Table 3. Band gap of some solids
Material	E_g (eV)
copper (Cu)	0
Cu2ZnSiTe4	1.47
Cs3Cu2I5	3.8
CuInSnSe4	0.71
RbCu2VS4	1.45
LiCu3TiS4	2.23
CuBS2	3.61
Cu0.75Ni0.25	0
calcium copper oxychloride	2.04
CuGa0.75In0.25Se2	1.46